The accepted value for the band gap of LiI is 6.1 eV.

Cs2LiVO4 is a wide-gap material whose band gap is 3.7 eV.

LaPt2Ge2 is a metal (Eg = 0 eV).

La4FeSb2S10 is known to have a band gap of about 1.0 eV.

What is the band gap of LaNi12B6? It has none, as it is a metal.

The band gap in La(OH)SO4 amounts to 5.18 eV.